Values from experiment

Cs2SnBr4.25Cl1.75 (Fm-3m, diffuse reflectance) | experimental | optical gap 3.3 eV